AsPd2 has an energy gap of 0 eV. It is a metal. FePd3 is a metallic conductor, and has no energy gap. The energy gap of CuPd is 0 eV, as it is metallic. EuPd2Sb2 is a metal ($E_g$ = 0 eV). CaPd2P2 is a metal ($E_g$ = 0 eV). Palladium diselenide is a narrow-gap material whose energy gap is 0.4 eV. The energy gap of Pd1.5Te2 is 0 eV, as it is metallic. BaPd(SeO3)2 is a semiconductor. Its energy gap is about 2.15 eV. CePdAl3 is metallic, so its energy gap is 0 eV. $E_g$(TmSbPd) = 0.09 eV.